composition	value (experimental) [site fraction]
Ba5Ta4O15 (P-3m1, powder, 293 K): Nb occupancy of the 2c octahedral site (next to the vacant layer) in Ba5Ta3NbO15, where 25% of Ta is replaced by Nb; a random distribution would give 0.25, so Nb prefers this site	0.318
Al4Bi2O9 (Pbam, powder, 293 K): Fraction of the 6-fold (octahedral, 4e) Al sites occupied by Ga when 40% of all the Al in Bi2Al4O9 is replaced by Ga (a random distribution would give 0.4; the 4-fold sites hold 0.499, so Ga prefers those)	0.313
Sb2Te3 (R-3m): Fraction of the central 3-fold anion site (3a) still occupied by Te in Sb2Te2.64Se0.36, the rest being Se (1 in pure Sb2Te3; 0.88 if Se were spread at random over both anion sites)	0.691
As2Se3 (P21/c): Fraction of S on its preferred Se site (X1, in the helical chain, with the widest As-X-As angle) in As2.08Se2.28S0.64, against 0.19 on the other chain site and 0.09 on the site bridging the chains	0.36
Ba5Nb4O15 (P-3m1, powder, 293 K): Fraction of the outer octahedral sites (2c, next to the empty octahedral layer) occupied by Ta when one Nb in four is replaced (Ba5Nb3TaO15, grown at 1000 °C); a random distribution would give 0.25, so Ta avoids this site	0.142
CaTa4O11 (P6322): Nb fraction Nb/(Nb+Ta) on the seven-coordinate (pentagonal bipyramidal) Ta site in Ca(Ta2.82Nb1.18)O11, against 0.273 on the octahedral Ta site: Nb slightly prefers the seven-coordinate site	0.302
AgHgSI (Pmma, 293 K): Fraction of the I(1) halogen site (the one with four equal bonds to Hg(2)) occupied by Br in AgHgS(I0.75Br0.25); Br prefers this site, as the other halogen site, I(2), holds only 0.03 Br	0.46